| Compound | Eg (eV) |
|---|---|
| SbSI | 1.84 |
| CsGeI₃ | 1.6 |
| Cs₃Sb₂I₉ | 2.04 |
| Pb3.0SBr1.2I2.8 | 2.26 |
| Pb0.1Cd0.9I2 | 2.96 |
| Cs₂AgBr₂I | 3.53 |